Al2O3 (C2/m, powder): Slope dc/dx of the lattice constant c of monoclinic (AlxGa1-x)2O3 with the Al cation fraction x, from a linear fit on the Ga-rich side; negative means c shrinks as Al replaces Ga, and so grows as Ga replaces Al | experimental | value -0.17 A per unit Al fraction x